Table 2. Band gap of some solids
Material	$E_g$ (eV)
Zn4In2S7	2.79
GeS0.63Se0.37	1.42